Laboratory data

compound, source, value [K]
"SiNi (Pnma, polycrystal): Melting temperature of NiSi at a pressure of 11.5 ± 1.7 GPa, near the high-pressure end of the MnP-type liquidus, pressure read after heating (±49 K; the source takes 1275 K at ambient pressure)", lab-measured, 1573
"CuSiO3 (Pmma, powder): Néel temperature (long-range antiferromagnetic order of the Cu spin chains, with no spin-Peierls transition) of CuSi1-xGexO3 at x = 0, the Ge-free end member CuSiO3", lab-measured, 7.9
"CaFe(SiO3)2 (C2/c, powder): Néel temperature of the antiferromagnetic ordering of the Fe2+ spins (peak in the heat capacity)", lab-measured, 34.5
"CsCdF3 (Pm-3m): Approximate temperature below which dilute Cu2+ on the Cd site of CsCdF3 shows a static Jahn-Teller distortion (tetragonally elongated CuF6 octahedron) in X-band EPR; above it the spectrum is motionally averaged and isotropic. A local freezing on the EPR time scale, not a phase transition of the host", lab-measured, 30
"MnTe (P63/mmc, 11 K): Exchange integral J2/kB between second-nearest Mn neighbours (within one Mn plane) in antiferromagnetic MnTe, from a Heisenberg fit to measured spin waves; positive favours parallel spins", lab-measured, 0.67
"GaFe3N (Pm-3m): Magnetic transition temperature of Ga0.91Fe3.09N1.05, the Ga-richest GaFe3N phase, from paramagnetic to a low-temperature state that is not ferromagnetic (earlier described as antiferromagnetic; here linked to 13-atom Fe clusters around Fe on Ga sites)", lab-measured, 8
"V2O3 (R-3c): Néel temperature of incommensurate spin-density-wave antiferromagnetic order in metallic corundum V2-yO3 with V vacancies, y = 0.027 (the vacancies suppress the insulating phase)", lab-measured, 8.5
MgCo2 (P63/mmc): Approximate temperature of the first-order transition in MgCo2 from ferromagnetic order (above) to antiferromagnetic order (below), lab-measured, 45
"Cr (Im-3m, film, 200 nm): Néel temperature (spin-density-wave antiferromagnetic order) of a 200 nm epitaxial Cr film with 6.4 at.% Co on MgO(100)", lab-measured, 268
"GdCo5 (P6/mmm, powder): Ferrimagnetic compensation temperature (Gd and Co/Ni sublattice moments cancel) of GdCo3.5Ni1.5, with 30% of the Co replaced by Ni, taken as the magnetization minimum in 10 kOe; it rises with Ni content", lab-measured, 157
"TiTe2 (P-3m1, film, 1 layer): Ordering temperature of the (2 × 2) charge density wave in single-layer Ti(Te,Se)2 with all Te replaced by Se, against 110 K in single-layer TiTe2", lab-measured, 220
"Cr (Im-3m, film, 200 nm): Néel temperature (spin-density-wave antiferromagnetic order) of a 200 nm epitaxial Cr film with 3.8 at.% Co on MgO(100)", lab-measured, 259
CuGeO3 (Pmma): Néel temperature of the antiferromagnetic order induced in CuGeO3 by replacing 3.2% of the Cu (not Ge) with Zn, lab-measured, 4.1
"MnNiSb (F-43m, polycrystal): Curie temperature (approximate) of the minority ferromagnetic clusters with 93% of the Ni in NiMnSb replaced by Cu", lab-measured, 76
"BaTiO3 (P4mm): Ferroelectric Curie temperature (tetragonal to cubic, on heating) with 5% of Ba replaced by Pb, up from 399 K for pure BaTiO3 in the same study", lab-measured, 430
"VPO4 (Cmcm, powder): Néel temperature (uncertainty 0.5 K): on cooling, the V spins pass from paramagnetic to incommensurate antiferromagnetic order, with propagation vector (kx 0 0) and kx between 0.5 and 0.561", lab-measured, 25.5